Some typical values of the forbidden gap are 1.86 eV for Bi2ClIO2 and 0.1 eV for U3Bi4Ni3.